Measured properties

When Gd (P63/mmc, film, hcp) is measured, the work function is 2.9 eV. When SnTe (Fm-3m, surface, (001) face, rock salt) is measured, the work function is 5.64 eV. When ZnO (P63mc, film, (10-10) face) is measured, the work function is 4.45 eV. Researchers measured Mo (Im-3m, (100) face) and found that its work function is 4.45 eV. When Cu2O (Pn-3m, (111) face, 90 K) is measured, the work function is 5.17 eV. Researchers measured NiSi2 (Fm-3m, film, (111) face) and found that its work function is 5.07 eV. Researchers measured Ag (Fm-3m, film) and found that its work function is 4.3 eV. Researchers measured MoS2 (P63/mmc, film, 2 layers) and found that its work function is 4.55 eV. When ZrS1.2Se0.8 (P-3m1, (001) face) is measured, the work function is 5.26 eV. Researchers measured GeTe (R3m, surface, (001) face, rhombohedral alpha, ferroelectric, 300 K) and found that its work function is 4.7 eV. Researchers measured Au (Fm-3m, surface, (111) face) and found that its work function is 5.5 eV. When PtSn4 (Ccce, surface, (010) face, orthorhombic PtSn4) is measured, the work function is 4.7 eV. Researchers measured SnSe2 (P-3m1, few layer, (001) face, layered, van der Waals) and found that its work function is 4.9 eV. Researchers measured Ir (Fm-3m, (111) face) and found that its work function is 5.78 eV. Researchers measured Fe (Im-3m, surface) and found that its work function is 4.75 eV. When ZrS0.8Se1.2 (P-3m1, (001) face) is measured, the work function is 5.36 eV. When LaB6 (Pm-3m, (211) face, 300 K) is measured, the work function is 3.05 eV. When Sn(SbTe2)2 (R-3m, (0001) face, 90 K) is measured, the work function is 5 eV. Researchers measured SnS2 (P-3m1) and found that its work function is 4.81 eV. Researchers measured Cu (Fm-3m, surface, (100) face, fcc) and found that its work function is 4.77 eV. When LaB6 (Pm-3m, (100) face) is measured, the work function is 2.28 eV. When Au (Fm-3m, surface, fcc) is measured, the work function is 5.13 eV. Researchers measured ZnO (P63mc, surface, (0001) face, wurtzite, 300 K) and found that its work function is 4 eV. When Mg (P63/mmc, surface, (0001) face, hcp) is measured, the work function is 3.84 eV. When TiO2 (I41/amd, (101) face) is measured, the work function is 4.8 eV. When Ag (Fm-3m, surface) is measured, the work function is 4.35 eV. When LaB6 (Pm-3m) is measured, the work function is 2.66 eV. Researchers measured Li (Im-3m) and found that its work function is 2.9 eV. Researchers measured Ag (Fm-3m, film, 295 K) and found that its work function is 4 eV. When BiSbTeSe2 (R-3m, surface, (001) face, tetradymite solid solution, 300 K) is measured, the work function is 5.2 eV. Researchers measured NiAl (Pm-3m, (110) face) and found that its work function is 4.8 eV. When Pd (Fm-3m, (110) face) is measured, the work function is 5.13 eV.